Band gap
- RuSi: 0.26 eV
- U3Si2: 0 eV
- Mg2Ge0.4Si0.6: 0.75 eV
- CeRu3Si2: 0 eV
- Cu2PbSiS4: 1.69 eV
- VSi2: 0 eV
- Lu2Si2O7: 7.15 eV
- Ru2Si3 (orthorhombic): 1.08 eV
- LiSi2N3: 6.4 eV
- Si: 1.12 eV